Table 6. Band gap of some solids
Material	$E_g$ (eV)
Sm2Mn3Sb4S12	1.5
Y2Ti2O5S2	1.9
ScMo6S8	0
CeErS3	1.3
NaBa4Ge3S10Cl	3.49
HgS	2.0